Table 7. Forbidden gap of some solids
Material	Eg (eV)
Sr2SiS4	4.35
LaBiSSeO	0.5
Ce2SiS5	2.34
KSnAsS5	2.11
CuBiSCl2	1.44
LaBS3	3.18